[lab-measured] MoN (P63mc): Pressure derivative K0' = dK/dP of the isothermal bulk modulus of hexagonal δ-MoN at zero pressure, from a third-order Birch-Murnaghan fit (K0 = 345 GPa) to cell volume against pressure; positive means stiffening under compression; uncertainty 0.3: value = 3.5 1